CoS₂ has a forbidden gap of 0 eV. It is a metal.

BiOCl has a 3.22 eV forbidden gap.